Researchers measured CeB2Rh2C (I4/mmm) and found that its unit cell is a = 3.84 Å, c = 10.18 Å, 12.5 Å³ per atom.
Researchers measured CuBiW2O8 (P1) and found that its unit cell is 13.1 Å³ per atom.
When BaTm2ZnO5 (Pnma) is measured, the unit cell is a = 12.25 Å, b = 5.68 Å, c = 7.02 Å, 13.6 Å³ per atom.
Researchers measured PuI4O12 (P42/n, 193 K) and found that its unit cell is a = 9.87 Å, c = 5.29 Å, 15.1 Å³ per atom.
Researchers measured UPHO5 (Cmce, 293 K) and found that its unit cell is a = 6.96 Å, b = 9.07 Å, c = 12.27 Å, 12.1 Å³ per atom.
When Ta4PbO11 (R3) is measured, the unit cell is a = 6.24 Å, c = 36.86 Å, 12.9 Å³ per atom.
When CaSnP6H12O12 (R-3, 100 K) is measured, the unit cell is a = 11.86 Å, c = 9.87 Å, 12.5 Å³ per atom.
Researchers measured Bi2O3 (P21/c, monoclinic alpha, P21/c setting) and found that its unit cell is a = 5.85 Å, b = 8.17 Å, c = 7.51 Å.
Researchers measured DyAu3Al7 (R-3c, 295 K) and found that its unit cell is a = 8.03 Å.
When Yb4As6Rh7 (Im-3m) is measured, the unit cell is a = 8.25 Å, 16.5 Å³ per atom.
When Sm0.995La0.005F3 (P-3c1, 293 K) is measured, the unit cell is a = 6.96 Å, c = 7.13 Å.
Researchers measured MnRh (Pm-3m) and found that its unit cell is a = 3.04 Å, 14.1 Å³ per atom.
When Ca3B2O6 (R-3c) is measured, the unit cell is a = 8.63 Å, c = 11.86 Å, 11.6 Å³ per atom.
Researchers measured Zn6H11C6N2Cl13 (C2, 120 K) and found that its unit cell is 17.3 Å³ per atom.
Researchers measured Na4Ca4Be4AlSi7O24F4 (I-4) and found that its unit cell is a = 10.53 Å, c = 9.89 Å, 11.4 Å³ per atom.
When NdGaSi (I41/amd, powder, tetragonal alpha-ThSi2 type, Ga/Si disordered, 300 K) is measured, the unit cell is a = 4.19 Å, c = 14.29 Å.
Researchers measured H13C6S2N3O9 (P-1, 293 K) and found that its unit cell is 9.9 Å³ per atom.
Researchers measured CdSb (Pbca) and found that its unit cell is a = 6.47 Å, b = 8.25 Å, c = 8.53 Å, 28.5 Å³ per atom.
Researchers measured KPH3O3F (P21/c) and found that its unit cell is 12.7 Å³ per atom.
Researchers measured URhGe (Pnma, orthorhombic TiNiSi type, Pnma setting, 300 K) and found that its unit cell is a = 6.89 Å, b = 4.33 Å, c = 7.51 Å.
When TaSe1.65Te0.35 (R3m, 3R polytype, hexagonal setting, 300 K) is measured, the unit cell is a = 3.46 Å, c = 19.6 Å.
When LaFeAsO (P4/nmm, powder, tetragonal ZrCuSiAs-type) is measured, the unit cell is a = 4.03 Å, c = 8.74 Å.
Researchers measured EuIn2 (P63/mmc) and found that its unit cell is a = 4.97 Å, c = 7.87 Å, 28.1 Å³ per atom.
Researchers measured Bi1.92Ru2O6.88 (Fd-3m, 300 K) and found that its unit cell is a = 10.3 Å.
Researchers measured HfSe3 (P21/m, powder, 295 K) and found that its unit cell is c = 9.41 Å.
When LaGe (Pnma) is measured, the unit cell is a = 8.49 Å, b = 4.13 Å, c = 6.12 Å.
When UNiAl (P-62m) is measured, the unit cell is c = 4.05 Å.
Researchers measured Mn3O4 (I41/amd, 295 K) and found that its unit cell is a = 5.77 Å, c = 9.46 Å, 11.2 Å³ per atom.
Researchers measured C8H6EuNO8 (P-1, 93 K) and found that its unit cell is 11.2 Å³ per atom.
Researchers measured Pr2MnNiO6 (P21/c) and found that its unit cell is a = 5.45 Å, b = 5.47 Å.
Researchers measured LaMnO3 (Pnma, powder, orthorhombic perovskite, b, setting) and found that its unit cell is b = 5.74 Å.
Researchers measured Bi4Te5 (P-3m1, powder) and found that its unit cell is a = 4.42 Å.